| Material | Eg (eV) |
|---|---|
| ThSO | 2.22 |
| Zn0.5Mg0.5Ga2O4 | 4.75 |
| BTON (BaTaO2N) | 1.8 |
| copper(II) pyrovanadate (Cu2V2O7) | 2.2 |
| potassium vanadium trioxide (KVO3) | 3.1 |
| nickel aluminate | 3.34 |